For CuInSnSe4, Eg = 0.71 eV. Indium phosphide is characterized by a bandgap of 1.35 eV. Take the bandgap of InSbSe3 to be around 1.1 eV. Diindium trisulfide (In2S3)'s bandgap is around 2.0 eV. InPt3 has no bandgap: it is a metal. PuPt2In7 is metallic, so its bandgap is 0 eV.